| Crystal | Bandgap (eV) |
|---|---|
| Ba0.999Eu0.001ClI | 6.26 |
| Tl6SI4 | 2.04 |
| Pb5S2I6 | 1.8 |
| CuTeI | 1.4 |